Values from experiment

| compound | unit cell, experimental |
|---|---|
| C6H4N3I (Cmce, 120 K) | a = 7.61 Å, b = 7.9 Å, c = 24.47 Å, 13.1 Å³ per atom |
| Rb2TcNO2F5 (Cmcm, 200 K) | a = 6.47 Å, b = 18.96 Å, c = 6.49 Å, 18.1 Å³ per atom |